Measured properties

When Eu3WO6Cl3 (P63/m) is measured, the unit cell is a = 9.147 Å, c = 5.282 Å.
Researchers measured H2C3INF2 (P-1, 180 K) and found that its unit cell is 15.10 Å³ per atom.
When B5H8C2 (C2/c, 173 K) is measured, the unit cell is 8.89 Å³ per atom.
When Cs2NaLaCl6 (Fm-3m, powder) is measured, the unit cell is a = 10.992 Å.
When Co2B (I4/mcm) is measured, the unit cell is a = 5.014 Å, c = 4.215 Å.
When SrP (P-62m) is measured, the unit cell is a = 8.04 Å, c = 6.031 Å, 28.14 Å³ per atom.
Researchers measured SrNbO3 (Pnma, powder, orthorhombic perovskite) and found that its unit cell is c = 8.068 Å.
Researchers measured C4H8O5N2 (P21/c, 216 K) and found that its unit cell is 9.14 Å³ per atom.
When TlFe2Se2 (I4/mmm) is measured, the unit cell is a = 3.89 Å, c = 14 Å.
When Na2LiGaAs2 (Cmce) is measured, the unit cell is a = 12.051 Å, b = 14.034 Å, c = 5.908 Å, 20.82 Å³ per atom.
When SrGaSi (P6/mmm) is measured, the unit cell is c = 4.745 Å.
Researchers measured Na3MoClO4 (P4/nmm, 296 K) and found that its unit cell is a = 7.494 Å, c = 5.341 Å, 16.66 Å³ per atom.
When CdI2 (P3m1) is measured, the unit cell is a = 4.24 Å, c = 88.8 Å, 35.45 Å³ per atom.
Researchers measured SrTlVO4 (P212121) and found that its unit cell is a = 5.846 Å, b = 7.572 Å, c = 10.012 Å, 15.83 Å³ per atom.
When CsFeI4 (P21/c) is measured, the unit cell is a = 7.237 Å, b = 18.269 Å, c = 8.266 Å.
When Ge0.4Sn0.6Te (R3m) is measured, the unit cell is c = 10.752 Å.
When C28H31Si (P-1, 100 K) is measured, the unit cell is 9.25 Å³ per atom.
When RbLiS (P4/nmm) is measured, the unit cell is a = 4.424 Å, c = 7.255 Å, 23.67 Å³ per atom.
Researchers measured CsCr0.94Fe0.06F4 (P-62m, doped, hexagonal triangular spin tube, 10 K) and found that its unit cell is a = 9.564 Å, c = 3.858 Å.
When CoFeMnGe (F-43m, quaternary Heusler, Y type) is measured, the unit cell is a = 5.76 Å.
Researchers measured Bi3Se2 (P-3m1, powder) and found that its unit cell is a = 4.256 Å, c = 58.72 Å.
When TeP6H30N6O24 (R-3) is measured, the unit cell is a = 11.16 Å, c = 17.86 Å, 9.58 Å³ per atom.
When Sr2NiTeO6 (C2/m, powder, 292 K) is measured, the unit cell is a = 9.663 Å.
When Ta (Im-3m) is measured, the unit cell is a = 3.303 Å, 18.01 Å³ per atom.
When SrTiO3 (Pm-3m, powder) is measured, the unit cell is a = 3.904 Å.
Researchers measured NdSi2Rh2 (I4/mmm) and found that its unit cell is a = 4.069 Å, c = 10.11 Å, 16.74 Å³ per atom.
When LaNb0.85Sb0.15O4 (C2/c, 323 K) is measured, the unit cell is b = 11.565 Å.
When LiFe0.75Mn0.25PO4 (Pnma) is measured, the unit cell is a = 10.363 Å, b = 6.02 Å, c = 4.705 Å.
Researchers measured Cs2ZrI6O18 (R-3) and found that its unit cell is a = 11.768 Å, c = 11.72 Å, 17.35 Å³ per atom.
Researchers measured Rb2Ag4S3 (C2/m, 294 K) and found that its unit cell is a = 17.808 Å, b = 4.31 Å, c = 11.799 Å.
Researchers measured LaFe5Ge3O15 (Cmce) and found that its unit cell is a = 18.04 Å, b = 17.012 Å, c = 7.591 Å, 12.13 Å³ per atom.
Researchers measured K2CeP2O8 (I41/amd) and found that its unit cell is a = 7.032 Å, c = 16.68 Å, 15.86 Å³ per atom.